Q: What unit cell has been measured for GdAg (Pm-3m)?
A: a = 3.66 Å, 24.51 Å³ per atom.

Q: What unit cell has been measured for NdH7CS2NO8 (P21/c, 293 K)?
A: 10.31 Å³ per atom.

Q: What unit cell has been measured for Ni2MnIn0.5Fe0.5 (Fm-3m, cubic L2_1, 300 K)?
A: a = 6.021 Å.

Task: give the experimental result for Ni2Co(PO4)2 (P21/c, 295 K).
Answer: unit cell a = 5.864 Å, c = 10.182 Å

Q: What unit cell has been measured for Cs3Sb2I9 (P-3m1)?
A: a = 8.42 Å, c = 10.386 Å.

Task: give the experimental result for CeTe1.95 (P4/nmm, 295 K).
Answer: unit cell c = 9.11 Å

Task: give the experimental result for Li5Tl2 (R-3m).
Answer: unit cell a = 4.716 Å, c = 20.399 Å, 18.71 Å³ per atom

Task: give the experimental result for LiMn1.95Co0.025Ni0.025O4 (Fd-3m, doped, cubic spinel).
Answer: unit cell a = 8.23 Å

Task: give the experimental result for BaMn2Sb2 (I4/mmm, tetragonal ThCr2Si2-type, 6 K).
Answer: unit cell c = 14.28 Å

Task: give the experimental result for Co0.5Fe0.5Sn (P6/mmm).
Answer: unit cell a = 5.292 Å, c = 4.373 Å

Q: What unit cell has been measured for HCl (Cmc21)?
A: a = 5.825 Å, b = 5.053 Å, c = 5.373 Å, 19.77 Å³ per atom.

Q: What unit cell has been measured for Cs3Cr2Cl9 (P63/mmc)?
A: a = 7.217 Å, c = 17.91 Å, 28.85 Å³ per atom.

Task: give the experimental result for ZnS (P63mc).
Answer: unit cell a = 3.823 Å, c = 6.261 Å, 19.81 Å³ per atom

Q: What unit cell has been measured for Na5H7(Se2O9)2 (P-1)?
A: a = 5.954 Å.

Q: What unit cell has been measured for Ca3GeN (Pm-3m)?
A: a = 4.757 Å, 21.53 Å³ per atom.

Task: give the experimental result for CrCl3 (C2/m, powder).
Answer: unit cell a = 5.958 Å, b = 10.333 Å, c = 6.11 Å